Laboratory data

| compound | value [10^-3 A per at.% Al], experimental |
|---|---|
| Mg (P63/mmc): Decrease of the lattice constant c of hcp Mg per at.% of Al replacing Mg in solid solution (positive means that c shrinks); slope of an empirical linear relation, c = 4.672 A + slope x (100 - at.% Al) | 5.3864 |